| Compound | Band gap (eV) |
|---|---|
| Ba₅Nb₄O₁₅ | 3.8 |
| Nb₃In | 0 |
| LiNb0.25Ta0.75O3 | 4.18 |
| Nb₃O₇F | 3.39 |